Going from CuIn5Te8 to BaIn2Se4, the gap rises from 0.94 eV to 2.62 eV. NaInS2 (E_g = 2.3 eV) is a semiconductor. For In2FeS4, the gap is 1.38 eV.